The band gap is 3.73 eV for SrGe2O3S2, 3.7 eV for YVO4, 2.1 eV for UO2, 2.15 eV for LiVCuO4, 1.1 eV for LaMnO3 and 1.0 eV for Fe2Mo3O8.